Experimental results

KCuC2 (P42/mmc, powder, 4 K) by measurement -> unit cell c = 7.529 Å